The gap of LaPtSi is 0 eV, as it is metallic.

SrPtAs is a metallic conductor, and has no gap.

For UPt₄Au, the gap is zero.

The gap of AlPtU is 0 eV, as it is metallic.

The gap of Pt₂Y₃ is 0 eV, as it is metallic.

For PtCoO₂, the gap is zero.